Measured properties

Researchers measured Ho2Ge2O7 (P41212, powder) and found that its unit cell is a = 6.815 Å. When Y3Al5O12 (Ia-3d, 293 K) is measured, the unit cell is a = 12 Å, 10.80 Å³ per atom. Researchers measured LaGaO3 (Pnma) and found that its unit cell is c = 5.525 Å. When CeCuCd (P-62m) is measured, the unit cell is a = 7.596 Å, c = 4.116 Å. When MgSiO3 (Pbcn) is measured, the unit cell is a = 9.25 Å, b = 8.74 Å, c = 5.32 Å, 10.75 Å³ per atom. When Er2RuMg2 (I4/mmm) is measured, the unit cell is a = 3.384 Å, c = 20.294 Å. Researchers measured BaZrI6O18 (P-1, 298 K) and found that its unit cell is 16.63 Å³ per atom. When C4H9O2NS (P-1, 295 K) is measured, the unit cell is 8.93 Å³ per atom. When MnO2 (P21/c) is measured, the unit cell is 11.03 Å³ per atom. When LaLiGe2 (Pnma, 200 K) is measured, the unit cell is b = 4.006 Å. When Rb2PdCl6 (Fm-3m) is measured, the unit cell is a = 9.99 Å, 27.69 Å³ per atom. When Hf2Ge (I4/mcm, polycrystal) is measured, the unit cell is c = 5.296 Å. When Ge3SbInTe6 (R-3m, 33-layer polytype) is measured, the unit cell is a = 4.198 Å, c = 62.162 Å. Researchers measured Rh (Fm-3m, fcc) and found that its unit cell is a = 3.803 Å. Researchers measured Ba(CuSb)2 (I4/mmm, powder) and found that its unit cell is a = 4.644 Å, c = 32.6 Å. Researchers measured Fe0.71Ni0.29 (Im-3m, bcc (alpha)) and found that its unit cell is a = 2.85 Å.